The bandgap is 1.07 eV for LaOMnAs, 3.5 eV for MnSiN2, 0 eV for Mn3Si, 2.52 eV for Zn0.25Mn0.75Ga2Se4, 0 eV for MnAl6 and 0.41 eV for BaMn2Sb2.